The band gap is 1.83 eV for Ag₂BaSiSe₄, 1.68 eV for CuGaSe₂, 2.06 eV for Bi₂Pd(SeO₃)₄, 1.35 eV for HfS0.51Se1.49, 1.72 eV for Sr₂Sb₂Se₃O₂, 2.2 eV for Al0.66In1.34Se3, 0.9 eV for RuSe₂, 0.65 eV for In₄Se₃, 2.53 eV for Hg₄BiSe₂Cl₅ and 1.71 eV for SnS1.25Se0.75.